Take the band gap of Gd₂S₃ to be about 2.55 eV. GdMo₆Se₈ is a metallic conductor, and has no band gap. Ba₂GdSbO₆ is a wide-gap material whose band gap is 4.46 eV. How wide is the band gap in Gd₃Ga₅O₁₂? It's around 5.7 eV.